LuRh2 is metallic, so its band gap is 0 eV. Going from lutetium sulfide to Lu0.5Ho0.5VO4, the band gap rises from 3.18 eV to 3.68 eV. B2LuOs is a metal, with no band gap.